What is the gap of strontium iron molybdenum oxide (Sr2FeMoO6)? It has none, as it is a metal.

The valence and conduction bands of Sr2Sb2Se3O2 are separated by around 1.72 eV.

For SrPdGe3, the gap is zero.

How wide is the gap in strontium yttrium niobate? It's about 3.9 eV.

It takes 3.8 eV to lift an electron across the gap of K2SrTa2O7.

Strontium tetraborate (SrB4O7) is an insulator with a gap of 10.33 eV.